Laboratory data

Measurements on MnPt3 (Pm-3m, give or take 0.08, on a bulk sample) yield a net moment of 4 μB per formula unit.
Measurements on Co2MnGe (Fm-3m, at 5 K, by SQUID magnetometry, on a polycrystal) yield a net moment of 5 μB per formula unit.
Measurements on GdPt (Pnma, at 4.2 K, from the spontaneous magnetisation) yield a net moment of 6.7 μB per formula unit.
Measurements on Mn2CoAl (F-43m, on a polycrystal) yield a net moment of 1.9 μB per formula unit.
Measurements on MnSbPt (F-43m, at 2 K, by SQUID magnetometry, on a single crystal) yield a net moment of 4.1 μB per formula unit.
Measurements on HfFe2 (Fd-3m, at 4.2 K) yield a net moment of 3.4 μB per formula unit.
By experiment, one obtains for YFe3 (R-3m, at 2 K, by SQUID magnetometry, on a polycrystal) a net moment of 5.3 μB per formula unit.
Measurements on CuAs2O4 (P42/mbc, at 1.85 K, by SQUID magnetometry, on randomly oriented crystals) yield a net moment of 1.1 μB per formula unit.